| Crystal | Forbidden gap (eV) |
|---|---|
| CdTeO₃ | 3.9 |
| Ge₈Sb₂Te₁₁ | 0.58 |
| K₆CdTe₄ | 2.51 |
| CsZnDyTe₃ | 2.12 |
| Te₃Cl₂ | 1.52 |
| AgTe | 0.73 |